The valence and conduction bands of Co(SiP)3 are separated by around 1.46 eV. The band gap of GdCo9Si4 is 0 eV, as it is metallic. The band gap of Co2Ge is 0 eV, as it is metallic. What is the band gap of LaCo2AsN? It has none, as it is a metal. What is the band gap of Co3B? It has none, as it is a metal. Co2Ge3Te3 is a semiconductor. Its band gap is 0.77 eV. CeCoSi3 has no band gap: it is a metal. For CoSb3, Eg = 0.23 eV. U3Sb4Co3 is a metallic conductor, and has no band gap. CeCo12B6 has no band gap: it is a metal.